| Compound | Band gap (eV) |
|---|---|
| YOF | 7.2 |
| Li₂Cd₃(SeO₃)₄ | 4.88 |
| Cr₂O₃ | 3.4 |
| K₂Ti₆O₁₃ | 3.5 |